Li2In2SiSe6
Energy gap: 2.54 eV

Ge(SeO3)2
Energy gap: 5.27 eV

manganese monoselenide
Energy gap: 2.5 eV

Sn4Se3S
Energy gap: 0.94 eV

Tl2SnSe3
Energy gap: 1.3 eV

cadmium(II) selenide
Energy gap: 1.74 eV

lithium aluminum diselenide
Energy gap: 3.6 eV

triiron tetraselenide (Fe3Se4)
Energy gap: 0 eV

Cd0.56Mg0.44Se
Energy gap: 2.7 eV

SnS1.62Se0.38
Energy gap: 1.79 eV